For Li₂HfTeO₆, the band gap is 3.98 eV.

LiZnPS₄ ($E_g$ = 3.38 eV) is a wide-gap material.

The conduction band of Li₂O lies about 8.0 eV above its valence band.

LiC₁₂ is a metal, with no band gap.

The band gap of LiEuPSe₄ is 2.0 eV.

K₃Li₂Nb₅O₁₅ has a band gap of around 3.2 eV.